- Zn0.9Mn0.1Ga2Se4 (I-42m, temperature-dependent optical absorption, 0 K): band gap (experimental) 2.34 eV
- LaZnPO (P4/nmm, film, optical): band gap (experimental) 1.7 eV
- Ba0.75Sr1.25ZnWO6 (I4/m, diffuse reflectance, 295 K): band gap (experimental) 3.58 eV
- Pr2Ru2O7 (Fd-3m, at an unstated temperature, from the optical conductivity): band gap (experimental) 0.25 eV
- CsTi0.5W1.5O6 (Fd-3m, diffuse reflectance): band gap (experimental) 3.5 eV
- AgBiS2 (Fm-3m, photothermal deflection spectroscopy): band gap (experimental) 0.79 eV
- K2Ce(PO4)2 (P21/c, optical absorption): band gap (experimental) 2.46 eV
- MgSnN2 (P63mc, reflection electron energy loss spectroscopy): band gap (experimental) 2.24 eV
- ThSeO (P4/nmm, single-crystal optical absorption): band gap (experimental) 1.65 eV
- SnS1.22Se0.78 (P-3m1, CdI2-type hexagonal, UV-vis-NIR absorption): band gap (experimental) 1.81 eV
- Cu4O3 (I41/amd, film, optical absorption): band gap (experimental) 1.5 eV
- Bi2IBrO2 (P4/nmm, diffuse-reflectance absorption edge): band gap (experimental) 1.81 eV
- Bi2Se3 (R-3m, rhombohedral alpha): band gap (experimental) 0.35 eV
- KHgAs (P63/mmc, thermal activation fit of resistivity): band gap (experimental) 0.14 eV
- CdSe (P63mc, film, photoluminescence, 50 K): band gap (experimental) 1.78 eV
- Ge0.75Sn0.25S (Pnma, nanostructure, diffuse reflectance): band gap (experimental) 1.4 eV
- Y0.85Dy0.05K0.10VO4 (I41/amd, optical absorption / diffuse reflectance): band gap (experimental) 3.6 eV
- Bi4O5I2 (P21, nanostructure, monoclinic, UV-Vis absorption spectroscopy): band gap (experimental) 2.28 eV
- SiC (F-43m, 3C (zinc blende), photoluminescence): band gap (experimental) 2.37 eV
- InAs0.40Sb0.19P0.41 (F-43m, zinc blende, Fourier-transform photoluminescence, 300 K): band gap (experimental) 0.5 eV
- Se0.86Te0.14 (P3121, UV-Vis absorption edge): band gap (experimental) 1.54 eV
- Hf3N4 (I-43d, at an unstated temperature, by x-ray absorption and emission): band gap (experimental) 1.8 eV
- Cd0.37Zn0.63Se (F-43m, free-exciton photoluminescence peak, 295 K): band gap (experimental) 2.23 eV
- As0.19P0.81 (Cmce, orthorhombic black phosphorus type, diffuse reflectance infrared spectroscopy): band gap (experimental) 0.2 eV
- CdTe (F-43m, film, zincblende, spectroscopic ellipsometry): band gap (experimental) 1.49 eV
- BaS3 (P-421m, nanostructure, diffuse reflectance): band gap (experimental) 2.51 eV
- Sb2Te3 (R-3m, film, rhombohedral tetradymite, Landau level infrared magneto-spectroscopy, 4.2 K): band gap (experimental) 0.19 eV
- LaPdBi (F-43m, polycrystal, Arrhenius slope of high-temperature resistivity): band gap (experimental) 0.05 eV
- Li0.2Zn0.8Ge1.2Ga0.8N3 (P63mc, diffuse reflectance): band gap (experimental) 3.16 eV
- CaMg1.42Zn0.58N2 (P-3m1, trigonal P-3m1 solid solution, photoluminescence, 300 K): band gap (experimental) 2.8 eV
- MoTe2 (P63/mmc, 2H (alpha), scanning tunneling spectroscopy, 77 K): band gap (experimental) 0.96 eV
- CaZn2N2 (P-3m1, film, optical absorption, 295 K): band gap (experimental) 1.93 eV